LaRh5 has no band gap: it is a metal. The band gap of La2Co2Se2O3 is 1.4 eV. Lanthanum dititanate (La2Ti2O7) is characterized by a band gap of around 3.8 eV. E_g(lanthanum(III) telluride) = 1.4 eV. Krypton has a band gap of about 11.61 eV. For KHg2, the band gap is zero.